Forbidden gap
- bismuth zirconate: 2.27 eV
- silver bismuth diselenide (AgBiSe2): 0.6 eV